CuInS0.4Se1.6 has a forbidden gap of 0.99 eV. The valence and conduction bands of Rb4GeP4Se12 are separated by around 2.0 eV.